For LaI3, $E_g$ = 3.3 eV.

The band gap in LaSbSe2O amounts to 1.0 eV.